The conduction band of CrSbSe3 lies 0.7 eV above its valence band.

NaAsSe2 has a 1.87 eV gap.